CsBa2SnS4Cl is a semiconductor with a band gap of 2.6 eV.

The band gap of Cs3Bi2Br4.44I4.56 (2.13 eV) is narrower than that of Cs2MnP2Se6 (2.19 eV).

It takes 2.78 eV to lift an electron across the band gap of CsGaS3.